CuGaS1.5Se0.5 exhibits a band gap of 2.29 eV. Er3GaS6 is characterized by a band gap of about 3.08 eV.